{"formula": "GaAs (F-43m): Fall of the absorption edge on warming from 25 to 297 K in GaAs1-xNx with x above about 0.01 (up to about 0.04), as a percentage of the fall in pure GaAs (below 100 means that N weakens the temperature dependence)", "source": "measured", "value [% of the shift in GaAs]": 60}